| Compound | $E_g$ (eV) |
|---|---|
| Sr₃Sc₂Ag₂Se₂O₅ | 2.4 |
| Ba₃Y₄O₉ | 5.59 |
| Dy₂O₃ | 5.0 |
| Na₃BiO₄ | 2.61 |